BiSnSbO₆
Energy gap: 2.83 eV

FeNiSb₆
Energy gap: 0.16 eV

AlSb
Energy gap: 1.6 eV

SbSeBr
Energy gap: 1.84 eV